C2ReW has no band gap: it is a metal.

Barium calcium tungstate's band gap is 3.6 eV.

Another example is BiYWO6, with a band gap of 2.71 eV.

For lithium tungsten oxide, the band gap is 4.1 eV.

The band gap in NaLa(WO4)2 amounts to 4.07 eV.

Copper(II) tungstate has a 2.3 eV band gap.

The conduction band of SnWO4 (α) lies about 1.7 eV above its valence band.

What is the band gap of OsW2? It has none, as it is a metal.

What is the band gap of holmium vanadate? It is around 3.79 eV.

The valence and conduction bands of tetravanadium heptoxide (V4O7) are separated by 0.15 eV.